Experimental results

Experiments find that CrSi2 (P6422) has an elastic constant C12 of 45 GPa.